Ga2Se3 (sphalerite) is a semiconductor with an energy gap of 1.98 eV.

Ga is a metal, with no energy gap.